The accepted value for the band gap of LiIn2CuSe4 is approximately 1.5 eV. Copper monochloride (CuCl) is known to have a band gap of 3.4 eV. Sr2GaO3CuSe is known to have a band gap of around 1.86 eV. Consider Cu2I2Se6, which has a band gap of 1.95 eV. E_g(Cu2BaSnS4) = 1.95 eV. The band gap is 3.3 eV in Sr0.95Ti0.995Cu0.005O3, against 1.0 eV in Cs4CuSb2Cl12. Copper tantalum nitride (CuTaN2) is a semiconductor. Its band gap is 1.5 eV. CuGaS1.5Se0.5 is known to have a band gap of 2.29 eV. The valence and conduction bands of copper iron sulfide (CuFeS2) are separated by approximately 0.53 eV.